What is the band gap of CuTeI? It is 1.4 eV. Take the band gap of TeI (α) to be about 1.32 eV. The valence and conduction bands of CsNiI₃ are separated by 1.47 eV. The band gap is 2.26 eV in Pb3.0SBr1.2I2.8, against 1.2 eV in CrI₃. For CdI₂, E_g = 3.5 eV.